digallium trisulfide
Band gap: 2.84 eV

Ga0.6In0.4Sb
Band gap: 0.4 eV

GaZr2
Band gap: 0 eV

AuGa2
Band gap: 0 eV

GaV4Se8
Band gap: 0.17 eV

gallium(III) arsenide (GaAs)
Band gap: 1.42 eV

gallium (Ga)
Band gap: 0 eV

PbGa2S4
Band gap: 2.38 eV

CuAlGaO4
Band gap: 1.87 eV

Ga0.917In0.083As0.079Sb0.921
Band gap: 0.62 eV